Pb0.91Ge0.09Se is a narrow-gap material whose bandgap is about 0.28 eV. LuGe2 is metallic, so its bandgap is 0 eV. Ge2Ir2La is a metal (Eg = 0 eV). Ge8Sb2Te11 is a semiconductor with a bandgap of 0.58 eV. Ge38Sb8I8 is a semiconductor. Its bandgap is approximately 1.16 eV. For LaIrGe3, the bandgap is zero.